Laboratory data

compound, source, value [muB per W atom]
"W (Im-3m, film): Size of the total (spin plus orbital) 5d moment induced per W atom, averaged over the W layer and aligned antiparallel to the Fe moment, in an Fe/W multilayer with 3 monolayers of W per period (approximate; the source gives neither the Fe thickness nor the interface orientation)", lab-measured, 0.2